Reported measurements

C9H9NO3 (P-1, 120 K) | measured | unit cell 9.24 Å³ per atom
Ag2CuPS4 (Pmn21, 293 K) | measured | unit cell a = 7.667 Å, b = 6.606 Å, c = 6.317 Å
KDy(MoO4)2 (Pbcn, orthorhombic layered, Pbcn setting, 100 K) | measured | unit cell a = 5.078 Å, b = 18.121 Å, c = 7.943 Å
MgV2PbO7 (P21/c) | measured | unit cell 13.30 Å³ per atom